Measured properties

Cu2CdGeSe4 (Pmn21) by measurement -> unit cell a = 8.1 Å, b = 6.89 Å, c = 6.63 Å
C8H20N14Ni (P-1, 293 K) by measurement -> unit cell 8.6 Å³ per atom